| Compound | Forbidden gap (eV) |
|---|---|
| PdCrO₂ | 0 |
| PdSn | 0 |
| Pm | 0 |
| praseodymium (Pr) | 0 |
| PrPt₂B₂C | 0 |
| PrFeO₃ | 1.99 |